Researchers measured Tl1.87Ba2Cu1.13O6 (I4/mmm) and found that its unit cell is a = 3.861 Å, c = 23.133 Å.

Researchers measured GaAgP2Se6 (P-31c) and found that its unit cell is a = 6.375 Å, c = 13.32 Å, 23.44 Å³ per atom.

When RbSbF6 (R-3) is measured, the unit cell is a = 7.67 Å.

Researchers measured DyCl3 (Cmcm) and found that its unit cell is a = 3.816 Å, b = 11.815 Å, c = 8.507 Å, 23.97 Å³ per atom.

When SmBi2BrO4 (P4/mmm) is measured, the unit cell is a = 3.908 Å, c = 9.194 Å, 17.56 Å³ per atom.

Researchers measured CuBi2O4 (P4/ncc, 75 K) and found that its unit cell is a = 8.499 Å, c = 5.8 Å, 14.96 Å³ per atom.

Researchers measured K3EuV2O8 (P21/m) and found that its unit cell is 15.62 Å³ per atom.

When Ni4W (Fm-3m) is measured, the unit cell is a = 3.59 Å.

Researchers measured Pr3Sn (Pm-3m) and found that its unit cell is a = 4.99 Å, 31.06 Å³ per atom.

Researchers measured C2H5O2N (P21/c, 173 K) and found that its unit cell is 7.64 Å³ per atom.

When LiNiO2 (R-3m, powder, layered H1, rhombohedral, hexagonal setting) is measured, the unit cell is a = 2.875 Å, c = 14.176 Å.

Researchers measured ZnH8N4Cl2 (C2/m) and found that its unit cell is 9.44 Å³ per atom.

Researchers measured AgI3O8 (Pnc2, 293 K) and found that its unit cell is a = 8.144 Å, b = 8.117 Å, c = 11.7 Å, 16.11 Å³ per atom.

Researchers measured EuIn2As2 (P63/mmc) and found that its unit cell is a = 4.207 Å, c = 17.889 Å.

Researchers measured SnTe (Fm-3m) and found that its unit cell is a = 6.29 Å, 31.11 Å³ per atom.

Researchers measured Ba2CdOsO6 (Fm-3m, powder, 295 K) and found that its unit cell is a = 8.319 Å.

Researchers measured RbC6Br4O2 (P212121, 293 K) and found that its unit cell is a = 4.338 Å, b = 13.864 Å, c = 17.466 Å, 20.20 Å³ per atom.

Researchers measured AlFeO3 (Pna21, 30 K) and found that its unit cell is a = 4.979 Å, b = 8.547 Å, c = 9.235 Å, 9.82 Å³ per atom.

Researchers measured C5H3O3 (C2/c, 296 K) and found that its unit cell is 10.47 Å³ per atom.

Researchers measured K3VP2O8 (P21/c) and found that its unit cell is 14.64 Å³ per atom.

Researchers measured CuH6SO7 (Cc, 100 K) and found that its unit cell is a = 5.571 Å, b = 12.975 Å, c = 7.375 Å.

When TiCdO3 (Pm-3m) is measured, the unit cell is a = 3.75 Å, 10.55 Å³ per atom.

When In5Br7 (Cc) is measured, the unit cell is 33.73 Å³ per atom.

When Ce2Rh2Ga (C2/m, monoclinic low-temperature phase) is measured, the unit cell is a = 9.401 Å, c = 7.595 Å.

When BaSiPt (P213) is measured, the unit cell is a = 6.633 Å.

When SiNi2 (Pnma, powder) is measured, the unit cell is b = 3.732 Å.

When Na4TeO5 (P-1) is measured, the unit cell is a = 5.563 Å, b = 5.714 Å, c = 8.462 Å.

When KBaB5O9 (P21/c, 296 K) is measured, the unit cell is 12.29 Å³ per atom.

Researchers measured Al5C3N (P63mc) and found that its unit cell is a = 3.281 Å, c = 21.67 Å, 11.22 Å³ per atom.

Researchers measured MnSbPd2 (Fm-3m) and found that its unit cell is a = 6.413 Å, 16.48 Å³ per atom.

Researchers measured Pd3Bi2S2 (I213, powder, cubic, chiral, 300 K) and found that its unit cell is a = 8.31 Å.

When Li0.97Ni0.42Mn1.61O4 (Fd-3m) is measured, the unit cell is a = 8.155 Å.